{"formula": "La3SnN0.93O0.04 (Pm-3m)", "source": "measured", "unit cell": "a = 5.095 Å"}
{"formula": "HfRe2 (P63/mmc)", "source": "measured", "unit cell": "a = 5.239 Å, c = 8.584 Å"}
{"formula": "NdGe2Rh2 (I4/mmm)", "source": "measured", "unit cell": "a = 4.153 Å, c = 10.363 Å, 17.87 Å³ per atom"}
{"formula": "Ti0.548Zr0.452O2 (Pbcn)", "source": "measured", "unit cell": "a = 4.776 Å, b = 5.501 Å, c = 5.025 Å"}
{"formula": "Ba6Ru3Cl2O12 (P-3m1)", "source": "measured", "unit cell": "a = 5.815 Å, c = 14.915 Å, 18.99 Å³ per atom"}
{"formula": "Ba2MoO3F4 (Cc, powder)", "source": "measured", "unit cell": "a = 11.46 Å, b = 9.36 Å, c = 7.24 Å"}
{"formula": "CaFe0.514Pd0.486As2 (Cmcm, orthorhombic 112-type with longitudinal As zigzag chains, 120 K)", "source": "measured", "unit cell": "a = 4.074 Å, b = 17.629 Å, c = 4.152 Å"}
{"formula": "Li2Mn(SO4)2 (P21/c, powder)", "source": "measured", "unit cell": "a = 4.993 Å, b = 8.341 Å, c = 8.859 Å"}
{"formula": "LaOFeAs (P4/nmm, powder, tetragonal ZrCuSiAs-type, 175 K)", "source": "measured", "unit cell": "a = 4.03 Å, c = 8.737 Å"}
{"formula": "RbVP2O8 (P21/c)", "source": "measured", "unit cell": "14.31 Å³ per atom"}
{"formula": "DyH5C4SN2O7 (P21/c, 293 K)", "source": "measured", "unit cell": "10.40 Å³ per atom"}
{"formula": "ReH9C4SO3 (P21, 150 K)", "source": "measured", "unit cell": "10.89 Å³ per atom"}
{"formula": "RbLaTa2O7 (P4/mmm, powder)", "source": "measured", "unit cell": "a = 3.881 Å, c = 11.121 Å"}
{"formula": "BaPd(SeO3)2 (C2/c, 293 K)", "source": "measured", "unit cell": "a = 8.083 Å, b = 5.221 Å, c = 16.004 Å"}
{"formula": "NaFePO4 (Pnma, 296 K)", "source": "measured", "unit cell": "a = 10.406 Å, b = 6.219 Å, c = 4.947 Å, 11.43 Å³ per atom"}
{"formula": "GaMo3 (Pm-3n, 300 K)", "source": "measured", "unit cell": "a = 4.945 Å, 15.11 Å³ per atom"}
{"formula": "SmFeB4 (Pbam)", "source": "measured", "unit cell": "a = 5.958 Å, b = 11.53 Å, c = 3.465 Å, 9.92 Å³ per atom"}
{"formula": "UNi2Sn (Fm-3m)", "source": "measured", "unit cell": "a = 6.485 Å"}
{"formula": "Th2N3 (P-3m1, 298 K)", "source": "measured", "unit cell": "a = 3.885 Å, c = 6.185 Å, 16.17 Å³ per atom"}
{"formula": "Hf0.5MoNbTaW (Im-3m)", "source": "measured", "unit cell": "a = 3.23 Å"}
{"formula": "V2CdO4 (Fd-3m)", "source": "measured", "unit cell": "a = 8.695 Å, 11.74 Å³ per atom"}
{"formula": "Cd0.85Zn0.15S (P63mc)", "source": "measured", "unit cell": "a = 4.121 Å, c = 6.611 Å"}
{"formula": "PbO (Pbcm)", "source": "measured", "unit cell": "a = 5.893 Å, b = 5.49 Å, c = 4.753 Å, 19.22 Å³ per atom"}
{"formula": "Zr3Pd4P3 (Pnma)", "source": "measured", "unit cell": "b = 3.826 Å"}
{"formula": "Ce2ClCN3 (Cmmm, 293 K)", "source": "measured", "unit cell": "a = 13.34 Å, b = 9.527 Å, c = 3.94 Å"}
{"formula": "Ni3Pb2Se2 (R-3m)", "source": "measured", "unit cell": "a = 5.617 Å, c = 14.286 Å, 18.59 Å³ per atom"}
{"formula": "Cs2U7 (Pbam)", "source": "measured", "unit cell": "a = 6.949 Å, b = 19.71 Å, c = 7.396 Å, 56.27 Å³ per atom"}
{"formula": "CrAgO2 (R-3m)", "source": "measured", "unit cell": "a = 2.985 Å, c = 18.51 Å, 11.90 Å³ per atom"}
{"formula": "LaNiO3 (R-3c)", "source": "measured", "unit cell": "a = 5.454 Å, c = 13.106 Å, 11.25 Å³ per atom"}
{"formula": "Sr3Ti2O7 (I4/mmm, powder, 300 K)", "source": "measured", "unit cell": "a = 3.898 Å, c = 20.341 Å"}
{"formula": "Pd3Pb (Pm-3m)", "source": "measured", "unit cell": "a = 4.013 Å, 16.16 Å³ per atom"}
{"formula": "C8H8HgN4S2 (Fdd2, 100 K)", "source": "measured", "unit cell": "a = 12.846 Å, b = 21.18 Å, c = 8.384 Å, 12.40 Å³ per atom"}